For Zr3Sn, the bandgap is zero.

ZrNi2Sn is a metal (E_g = 0 eV).

KZrCuS3 is characterized by a bandgap of 1.4 eV.

Zr0.8Ti0.2S3 has a 1.65 eV bandgap.